Measured properties

KMoH4C6NO9 (P21/c, 293 K) by measurement -> unit cell 13.33 Å³ per atom
InAs0.934Sb0.066 (F-43m) by measurement -> unit cell a = 6.087 Å
KCuO (I4/mmm) by measurement -> unit cell a = 9.35 Å, c = 5.44 Å, 19.82 Å³ per atom
MnCo2Si (Fm-3m, 298 K) by measurement -> unit cell a = 5.659 Å
SbH6C3N (C2/c, 173 K) by measurement -> unit cell 12.48 Å³ per atom
Na2SeO4 (Fddd) by measurement -> unit cell a = 6.099 Å, b = 10.163 Å, c = 12.59 Å, 13.94 Å³ per atom
Nb2SnC (P63/mmc, powder, 211 MAX phase, hexagonal, 300 K) by measurement -> unit cell a = 3.239 Å, c = 13.87 Å
FeMnP0.75Si0.25 (P-62m, hexagonal Fe2P-type, 300 K) by measurement -> unit cell a = 5.973 Å, c = 3.498 Å
Rb2UCrI2O12 (P21/c, 193 K) by measurement -> unit cell 17.48 Å³ per atom
MnO (Fm-3m) by measurement -> unit cell a = 4.443 Å, 10.96 Å³ per atom
C12H6N2O2S2 (P21/c, 171 K) by measurement -> unit cell b = 4.767 Å
CsScSe2O6 (Pnma, 298 K) by measurement -> unit cell a = 17.48 Å, b = 5.604 Å, c = 6.992 Å, 17.12 Å³ per atom